Experiments find that La3Si6N11 (P4bm, 293 K) has a unit cell of a = 10.199 Å, c = 4.841 Å, 12.59 Å³ per atom. Experiments find that CoF2 (P42/mnm) has a unit cell of a = 4.695 Å, c = 3.177 Å, 11.68 Å³ per atom. Experiments find that CuH4C3SN2Cl2 (P21/c, 293 K) has a unit cell of 13.10 Å³ per atom. Experiment gives Nd0.1Gd0.9AlO3 (Pnma, 295 K) a unit cell of c = 5.26 Å. Experiment gives La1.7Ba0.3NiO4 (I4/mmm) a unit cell of a = 3.848 Å, c = 12.813 Å. Experiments find that DyCuAs2 (P4/nmm, 295 K) has a unit cell of a = 3.884 Å, c = 9.847 Å, 18.57 Å³ per atom. Experiment gives Cr1.9Mo0.1GaC (P63/mmc, 295 K) a unit cell of a = 2.9 Å, c = 12.639 Å. Experiment gives Rb4Au6S5 (P-62c) a unit cell of a = 9.983 Å, c = 9.95 Å. Experiments find that YNi3Ga2 (P6/mmm) has a unit cell of a = 8.68 Å, c = 4.13 Å. Experiments find that AlSb2Te2BrCl4 (C2/c, 100 K) has a unit cell of 28.50 Å³ per atom. Experiments find that Bi1.34Sb0.58S3.08 (Pnma) has a unit cell of a = 11.24 Å, b = 3.93 Å, c = 11.14 Å. Experiment gives MgCd (Pmma) a unit cell of a = 5.005 Å, b = 3.227 Å, c = 5.277 Å, 21.31 Å³ per atom.